YCo3B2 has no band gap: it is a metal.

What is the band gap of Y2C2Cl2? It has none, as it is a metal.

Take the band gap of YPO4 to be about 8.1 eV.

YCrB4 has a band gap of 0.2 eV.

YMnO3's band gap is around 1.28 eV.

The band gap of Pb3Y is 0 eV, as it is metallic.

The band gap of YOs4P12 is 0 eV, as it is metallic.

What is the band gap of Ir4Si10Y5? It has none, as it is a metal.

For Y6Si2.5S14, E_g = 2.4 eV.

What is the band gap of Sr2YNbO6? It is about 3.9 eV.